Pb0.85Sn0.15Te has a band gap of around 0.11 eV. The band gap in YbTe amounts to 1.8 eV.